For Bi1.5Sb0.5Te1.7Se1.3, the bandgap is about 0.24 eV.

It takes 3.1 eV to lift an electron across the bandgap of Ti0.95Sb0.05O2.

It takes around 0.9 eV to lift an electron across the bandgap of CrSbS₃.

Going from Bi(SbTe₂)₃ to Ba₄SiSb₂Se₁₁, the bandgap rises from 0.17 eV to 1.43 eV.

What is the bandgap of Tb₄GaSbS₉? It is 2.44 eV.

Y₄GaSbS₉ ($E_g$ = 2.06 eV) is a semiconductor.

CoSb₂ is characterized by a bandgap of approximately 0.17 eV.

ZnSb₂O₆ is a wide-gap material whose bandgap is around 3.38 eV.

Consider KHgSb, which has a bandgap of 0.2 eV.